ZnCdSe₂ and Li0.95Zn0.05Ge1.95Ga0.05N3 have bandgaps of 2.1 and 3.81 eV, respectively. Cd0.877Zn0.123Te and ZnSc2S2.8Se1.2 have bandgaps of 1.58 and 1.83 eV, respectively. The bandgap in Zn₃WN₄ amounts to around 4.0 eV. CsGdZnS₃ is a wide-gap material. Its bandgap is around 3.7 eV. Consider Cd0.9716Zn0.0284Te, which has a bandgap of around 1.53 eV. Zinc diarsenide (ZnAs₂)'s bandgap is 0.92 eV. Indium gallium zinc oxide (InGaZnO₄) exhibits a bandgap of 3.5 eV. How wide is the bandgap in Cd0.9432Zn0.0568Te? It's around 1.55 eV.